Bandgap
- Sr3BiN: 0.89 eV
- LiBi4Nb3O14: 3.0 eV